Band gap
- Tb4GaSbS9: 2.44 eV
- SiSbTe3: 0.6 eV
- Ga0.2In0.8Sb: 0.23 eV
- Cs3Bi0.8Sb1.2Br9: 2.45 eV
- Ga0.917In0.083As0.079Sb0.921: 0.62 eV
- Sb2PbO6: 3.54 eV